VB₂ has a band gap of 0 eV. It is a metal. What is the band gap of W₂B? It has none, as it is a metal. YOs₃B₂ has no band gap: it is a metal. MoB has a band gap of 0 eV. It is a metal. Li₂B₄O₇ (E_g = 10.1 eV) is an insulator. LuB₂C₂ has no band gap: it is a metal. Cr₃B₂ is a metal (E_g = 0 eV). SrB₆ is a semiconductor with a band gap of 1.0 eV. For NH₄Zn₂BO₃Cl₂, E_g = 6.53 eV. B (β-rhombohedral) is known to have a band gap of 1.56 eV.